Measured properties

ZnS (F-43m) was studied experimentally, and its static permittivity equals 8.32.

As measured, Al0.79In0.21N (P63mc, along c) is found to have a static permittivity of 11.8.

As measured, LiMgVO4 (Cmcm) is found to have a static permittivity of 9.1.

MgF2 (P42/mnm, in the basal plane, 300 K) was studied experimentally, and its static permittivity equals 5.501.

SiO2 (P3121, in the basal plane, 300 K) was studied experimentally, and its static permittivity equals 4.521.

Li4Ti5O12 (Fd-3m, 95.7% dense) was studied experimentally, and its static permittivity equals 31.5.

As measured, LaYbO3 (Pnma, polycrystal, 97% dense, 295 K) is found to have a static permittivity of 26.

LaGaO3 (Pnma) was studied experimentally, and its static permittivity equals 25.

As measured, Mn2P2O7 (C2/m, powder) is found to have a static permittivity of 7.34.

As measured, Sr4Ti3O10 (I4/mmm, film, Ruddlesden-Popper n=3, in the basal plane, 30 K) is found to have a static permittivity of 98.1.

As measured, Ca2MgSi2O7 (P-421m, along c, 295 K) is found to have a static permittivity of 8.

As measured, ZnO (P63mc, in the basal plane, by spectroscopic ellipsometry) is found to have a static permittivity of 7.4.